B4NdRh4 is a metal, with no forbidden gap. NdCrO3 is a wide-gap material with a forbidden gap of about 3.1 eV. Nd2Sn2O7 and NdGaO3 have forbidden gaps of 3.5 and 3.8 eV, respectively. Consider NdCuO2, which has a forbidden gap of 3.14 eV. It takes 2.6 eV to lift an electron across the forbidden gap of NdSF.